It takes 3.29 eV to lift an electron across the bandgap of Na₂Ga₂GeS₆. NaBr's bandgap is 7.5 eV. The bandgap of Ta₂N is 0 eV, as it is metallic. The valence and conduction bands of LiSi₂N₃ are separated by approximately 6.4 eV. Li0.1Zn0.9Ge1.1Ga0.9N3 is a wide-gap material whose bandgap is around 3.1 eV. Ta0.5Hf0.5N0.5O1.5 (E_g = 2.27 eV) is a semiconductor.